Ga1.04In0.96P2
Band gap: 1.9 eV

zinc phosphide (Zn3P2)
Band gap: 1.5 eV

Li3InP2
Band gap: 1.99 eV

LiEuPSe4
Band gap: 2.0 eV